Mn15Si26 has a forbidden gap of approximately 0.7 eV.

Rh3Si5Y2 is a metal (E_g = 0 eV).

For Ir4Si10Y5, the forbidden gap is zero.

Ru2Si3 (orthorhombic) exhibits a forbidden gap of 1.08 eV.

The conduction band of Ba0.928Ca0.072Si2 lies around 1.17 eV above its valence band.

The conduction band of BaSi2O2N2 lies 6.6 eV above its valence band.

GdRh2Si2 is metallic, so its forbidden gap is 0 eV.

It takes about 2.54 eV to lift an electron across the forbidden gap of Li2In2SiSe6.

Take the forbidden gap of Mg2Ge0.6Si0.4 to be 0.75 eV.

Consider SiSn2S4, which has a forbidden gap of 2.0 eV.